Table 1. Forbidden gap of some solids
Material	$E_g$ (eV)
Sr2FeGe2S6O	2.24
vanadium tetrasulphide (VS4)	1.0
aluminium sulphide	4.1
SnS1.6Se0.4	1.9